composition & method & unit cell \\
\hline
Yb3TaO7 (Fm-3m, 295 K) & experiment & a = 5.195 Å \\
AgGaTe2 (I-42d) & experiment & a = 6.29 Å, c = 11.95 Å \\
Pb(OCN)2 (Pnma, powder, 298 K) & experiment & c = 11.722 Å \\
Zr2Co0.688Ni0.312 (I4/mcm, 303 K) & experiment & a = 6.377 Å, c = 5.391 Å \\
EuPd2Si2 (I4/mmm, 50 K) & experiment & a = 4.16 Å \\
KRb2ScF6 (P21/c, 150 K) & experiment & 18.17 Å³ per atom \\
Ho2Mn2O7 (Fd-3m, powder, 295 K) & experiment & a = 9.907 Å \\
Ni0.4Co0.6O (Fm-3m) & experiment & a = 4.224 Å \\
PbGe4O9 (C2) & experiment & a = 7.328 Å, b = 11.447 Å \\
Mg2Ni (P6222) & experiment & a = 5.205 Å, c = 13.236 Å, 17.25 Å³ per atom \\
C5H8ON2F4 (C2/c, 93 K) & experiment & 9.04 Å³ per atom \\
KNb3O8 (Cmcm) & experiment & a = 3.799 Å, b = 21.16 Å, c = 8.903 Å, 14.91 Å³ per atom \\